Reported measurements

Q: What direction of the moments has been measured for MnTe (P63/mmc, by neutron diffraction)?
A: in the basal plane.

Task: give the experimental result for UAlRh (P-62m, at 2 K, by magnetometry, on a single crystal).
Answer: direction of the moments along c

Task: give the experimental result for BaNd2ZnO5 (I4/mcm, at 0.75 K, by neutron diffraction, on a powder).
Answer: direction of the moments in the basal plane

Q: What direction of the moments has been measured for SrMnBi2 (I4/mmm, at 10 K, by neutron diffraction, on a single crystal)?
A: along c.

Task: give the experimental result for As2CeNi2 (I4/mmm, of the Ce moments, for Ce).
Answer: direction of the moments along c

Q: What direction of the moments has been measured for NdMnSi (P4/nmm, in the orthorhombic phase that forms on cooling, at 2 K, by neutron diffraction)?
A: in the basal plane.

Task: give the experimental result for PrCuSb2 (P4/nmm, down to 1.8 K, by magnetic susceptibility, on a single crystal).
Answer: direction of the moments along c

Q: What direction of the moments has been measured for Mn2Sb (P4/nmm, turning to c above about 240 K)?
A: in the basal plane.